Ba2GdSbO6 is a wide-gap material. Its bandgap is about 4.46 eV.

Ba3GeO has a 0.58 eV bandgap.